The energy gap of MgNi3C is 0 eV, as it is metallic.

Mg(ScSe2)2 has an energy gap of approximately 2.3 eV.

LiLaMgWO6 is known to have an energy gap of 3.7 eV.

The accepted value for the energy gap of calcium magnesium silicide (CaMgSi) is 0.26 eV.